Values from experiment

Ga2O3 (C2/m, film, 305 K): Depth of the nitrogen acceptor (0/-) level below the conduction band minimum in beta-Ga2O3 (positive = below the band edge; equilibrium level, lattice relaxation removed), for dilute N of 2e16 and 5e16 cm-3. The authors assign it to N on oxygen site III by comparison with DFT | measured | value 2.9 eV
Si (Cmcm): Fundamental (indirect) band gap of silicon in the diamond-cubic structure (absolute value; down from a quasidirect gap near 1.4 eV in the Cmcm Si24 structure) | measured | value 1.1 eV